Eg(BiCuSO) = 1.07 eV.

SrLaCuS3 (Eg = 1.86 eV) is a semiconductor.

Eg(Cu3ScS3) = 1.86 eV.

CsCu5S3 is a semiconductor whose band gap is 1.41 eV.

Copper(II) niobate (CuNb2O6) is characterized by a band gap of 1.9 eV.

The conduction band of cuprous azide (CuN3) lies around 4.17 eV above its valence band.